$E_g$(Sm₂CuO₄) = 1.2 eV.

The conduction band of CuTe₂I lies about 1.2 eV above its valence band.

With a bandgap of 3.5 eV, CuAlS₂ is a wide-gap material.

Cs₂MgGe₃Se₈ has a bandgap of 2.04 eV.

For Cs₂FeP₂Se₆, $E_g$ = 2.02 eV.

Cs₂CdSn₃Se₈ is a semiconductor. Its bandgap is 2.16 eV.